It takes 2.3 eV to lift an electron across the band gap of PbFe12O19.

The conduction band of Ca2MgSi2O7 lies around 7.0 eV above its valence band.

For MoH2Te2O8, $E_g$ = 3.39 eV.

Bi4MoWO12 possesses a band gap of 2.59 eV.

The band gap in MgWO4 amounts to 4.06 eV.

Li0.062Ni0.938O is a wide-gap material. Its band gap is about 3.89 eV.